It takes 0.37 eV to lift an electron across the band gap of CeZn3P3. CeRh2 has no band gap: it is a metal.